Values from experiment

[experimental] HoCuSeO (P4/nmm, powder): unit cell = a = 3.866 Å, c = 8.685 Å
[experimental] H10C4NClO (P21/c, 213 K): unit cell = 8.91 Å³ per atom
[experimental] FePS3 (C2/m): unit cell = 19.57 Å³ per atom
[experimental] C8H6O5Zn (C2/c, 293 K): unit cell = 10.34 Å³ per atom
[experimental] Mg0.931Cr0.138Si0.931O3 (Pnma): unit cell = b = 6.913 Å
[experimental] CaMgSi (Pnma, 296 K): unit cell = a = 7.475 Å, b = 4.427 Å, c = 8.315 Å, 22.93 Å³ per atom
[experimental] C5H5N2 (P-1, 298 K): unit cell = 9.65 Å³ per atom
[experimental] C7H8O (P21, 210 K): unit cell = 9.56 Å³ per atom